AlSb
Band gap: 1.6 eV

AuAl
Band gap: 0 eV

UAu2Al
Band gap: 0 eV

Al0.9In1.1Se3
Band gap: 2.3 eV

Th3Al2
Band gap: 0 eV

Al0.4Ga0.6Sb
Band gap: 1.16 eV